Experimental results

| formula | unit cell, experimental |
|---|---|
| CuAu (P4/mmm) | c = 3.666 Å |
| CaNi1.97As2 (I4/mmm) | a = 4.055 Å, c = 9.921 Å |
| KCu4Se3 (P4/mmm) | a = 4.018 Å, c = 9.72 Å |
| La2O3 (Ia-3) | a = 11.42 Å |
| SrN (C2/m) | a = 13.46 Å, b = 3.81 Å, c = 6.723 Å |
| PH11C6N2O4 (Pnma, 296 K) | a = 12.102 Å, b = 6.695 Å, c = 11.306 Å, 9.54 Å³ per atom |
| Zn0.89Pb0.11Cr2Se4 (Fd-3m, doped, cubic spinel, 293 K) | a = 10.495 Å |
| IrW (Pmma) | a = 4.452 Å, b = 2.76 Å, c = 4.811 Å, 14.78 Å³ per atom |